Reported measurements

[measured] Cs3Sb2Cl9 (P321, powder): Increase in the trigonal unit-cell volume (one formula unit, 459.6 A^3 without Bi) per unit Bi fraction x in Cs3(Sb1-xBix)2Cl9, from a linear fit over x = 0 to 1; positive means Bi expands the cell: value = 11.1 A^3 per unit x